Laboratory data

By experiment, one obtains for TiO2 (P42/mnm, at 589 nm, along c) a refractive index of 2.9.